How wide is the band gap in Lu2NiMnO6? It's 1.56 eV.

YbNi2 has a band gap of 0 eV. It is a metal.

What is the band gap of LaNiAsO? It has none, as it is a metal.

For nickel cobalt sulfide, the band gap is zero.